Consider BaGa₄Se₇, which has a band gap of about 2.64 eV. URhGa is a metallic conductor, and has no band gap. For In1.6Ga0.4HgSe4, E_g = 1.69 eV. The band gap of Ga2Se0.3Te2.7 is 1.15 eV. GaTaO₄ (E_g = 4.61 eV) is a wide-gap material. Ga1.04In0.96P2 possesses a band gap of 1.9 eV. Ga₂S₃ has a 2.84 eV band gap. With a band gap of 0.6 eV, FeAsSe is a semiconductor. The band gap of FeB is 0 eV, as it is metallic. Sr₂FeNbO₆ has a band gap of around 2.06 eV.